For Ni3P, the band gap is zero.

ZrNiSn exhibits a band gap of 0.46 eV.